| Crystal | $E_g$ (eV) |
|---|---|
| copper antimony disulphide | 1.5 |
| Co3In2S2 | 0 |
| Tb4GaSbS9 | 2.44 |
| Zn5In2S8 | 2.84 |
| Pb4SCl6 | 2.5 |
| dierbium trisulfide (Er2S3) | 2.58 |